Measurements on ZrCoNi (Fd-3m) yield a unit cell of a = 6.949 Å. By experiment, one obtains for LuZnCuAs2 (P-3m1) a unit cell of c = 6.634 Å. By experiment, one obtains for BaMg4Ge3 (P4/mmm) a unit cell of a = 4.633 Å. By experiment, one obtains for NiAs (Cmc21) a unit cell of a = 10.857 Å, b = 6.268 Å, c = 5.034 Å, 14.27 Å³ per atom. By experiment, one obtains for Ba3AlHO4 (Pnma, 293 K) a unit cell of a = 10.489 Å, b = 8.15 Å, c = 7.244 Å, 17.20 Å³ per atom. Measurements on CsOsNO3 (Pnma) yield a unit cell of a = 8.409 Å, b = 7.242 Å, c = 8.089 Å, 20.53 Å³ per atom. Measurements on Al (Fm-3m, powder, face-centred cubic, 303 K) yield a unit cell of a = 4.048 Å. By experiment, one obtains for YTiGe (I4/mmm) a unit cell of a = 4.049 Å, c = 15.258 Å, 20.85 Å³ per atom. Measurements on LiGa(MoO4)2 (P-1, 293 K) yield a unit cell of a = 6.723 Å, b = 7.098 Å, c = 7.258 Å. Measurements on Cd2P3Cl (C2/c) yield a unit cell of a = 7.969 Å, b = 8.984 Å, c = 7.554 Å. By experiment, one obtains for MnSiFe2 (Fm-3m) a unit cell of a = 5.669 Å. Measurements on Sr1.5La0.5RhO4 (P21/c, monoclinic distorted K2NiF4-type) yield a unit cell of a = 6.915 Å, b = 5.519 Å, c = 12.682 Å.